Take the gap of MgBi₂O₆ to be 1.8 eV.

Cs3Sb1.48Bi0.52Cl9 is characterized by a gap of 2.83 eV.